For lithium zinc thiophosphate, $E_g$ = 3.38 eV. The gap of lithium peroxide is around 3.0 eV. CsLi0.2W1.8O6 ($E_g$ = 3.5 eV) is a wide-gap material. With a gap of approximately 4.37 eV, lithium iodate (LiIO₃) is a wide-gap material. LaRu₂Si₂ is a metal, with no gap. What is the gap of La₂Sb? It has none, as it is a metal.